Reported measurements

Ti2InC (P63/mmc, powder, 295 K): Linear pressure coefficient of the relative lattice constant a/a0 (negative: a shrinks under compression), from the fit a/a0 = 1 + beta*P + gamma*P^2 with gamma = +3.2e-6 per GPa^2, quasi-hydrostatic pressure up to 53 GPa | measured | value -0.0014 1/GPa
MgB2 (P6/mmm, powder, 295 K): Fractional change of the lattice constant c per GPa of hydrostatic pressure, (1/c0) dc/dP, linear fit from 0 to about 0.6 GPa at room temperature (negative means c shrinks) | measured | value -0.00307 1/GPa